| Compound | Bandgap (eV) |
|---|---|
| LaAlO3 | 5.6 |
| LaGaS2O | 3.0 |
| Ca2P2O7 | 8.3 |
| LaRhO3 | 1.6 |